The valence and conduction bands of SnS1.62Se0.38 are separated by around 1.79 eV. For Cu2MgSn3S8, the band gap is 1.65 eV. $E_g$(TlGaSn2Se6) = 1.86 eV. Si0.096Ge0.882Sn0.022 is characterized by a band gap of about 0.74 eV.